Measured properties

formula & method & value [T] \\
\hline
Fe (Im-3m): Change in the 57Fe hyperfine field (not the moment itself) at an Fe atom per Zn atom in its first neighbour shell, in bcc Fe with 3.5 at.% Zn; negative means the field falls from its 32.96 T with no Zn neighbour & experiment & -1.6 \\
Fe3Si (Fm-3m, powder, 77 K): Magnitude of the 57Fe hyperfine field (a proxy for the local moment, not the moment itself) at the Fe site with 8 Fe neighbours in D03 Fe3Si(1-x)Ge(x) with all Si replaced by Ge (x = 1); it rises with x from 33.4 T in Fe3Si & experiment & 34.7 \\
Ni (Fm-3m, film, 10 nm, 295 K): Room-temperature saturation magnetisation mu0*Ms of pure fcc Ni (x = 0) in a series of 10 nm Ni1-xCox films; it rises almost linearly with Co fraction x, to 1.77 T at x = 1 & experiment & 0.51 \\
Sr2FeO4 (I4/mmm, powder): Approximate applied magnetic field of the spin-flop transition of the cycloidal spiral well below the Néel temperature (spread over 3 to 6 T in a powder); the spin ellipses reorient and the propagation vector is unchanged & experiment & 5 \\
CrCl3 (R-3, film, 2 layers): Magnetic anisotropy field of bilayer CrCl3 at low temperature: the critical field for full spin polarisation out of the plane minus that in the plane; positive means an easy plane (shape anisotropy included) & experiment & 0.23 \\
Fe2O3 (R-3c, powder): 57Fe magnetic hyperfine field (a measure of the ordered Fe moment) at the higher-field of the two Fe sites in Cmcm post-perovskite Fe2O3 at 73 GPa; lower than the 49.86 T of R-3c hematite at 55 GPa & experiment & 39.73 \\
LaFeAsO (P4/nmm, 8 K): Magnetic hyperfine field at Fe (a measure of the ordered Fe moment) in the antiferromagnetic state at 8 K and 20 GPa, lowered from 5.3 T at ambient pressure & experiment & 2.2 \\
MnCo2Si (Fm-3m, 77 K): Magnetic hyperfine field at the nucleus of a dilute 119Sn impurity on the Si site of ferromagnetic Co2MnSi at 77 K (negative means opposite to the magnetisation; uncertainty 0.04 T). It probes the spin polarisation at Sn and is not a moment & experiment & -1.43 \\
Fe3Ge (Fm-3m, powder, 77 K): Mean 57Fe hyperfine field (magnitude, a proxy for the mean Fe moment) at 77 K in D03-ordered Fe3(Ge,Si); it stays practically constant at this value as Si replaces 0 to 100% of the Ge, and the mean Fe moment from saturation magnetization also changes little & experiment & 26.2 \\
CrAgSe2 (R3m, 2 K): Magnetic field, applied perpendicular to c at 2 K, needed to turn the antiferromagnetic (cycloidal, plane-alternating) ground state into the state with all Cr spins parallel & experiment & 23.7 \\
Co (P63/mmc, film, 295 K): Room-temperature saturation magnetization (mu0*Ms) per unit Co volume, induced Pd moment included, of a close-packed Co/Pd multilayer with 2 Å Co (1 plane) and 4.5 Å Pd (about 2 planes) per period; pure Co has 1.76 T & experiment & 2.77 \\
Ta2NiO6 (P42/mnm, powder, 4.3 K): Magnetic field needed to turn the antiferromagnetic Ni spins of NiTa2O6 fully parallel (saturation field, reaching 2.14 muB per Ni) at 4.3 K & experiment & 55.5 \\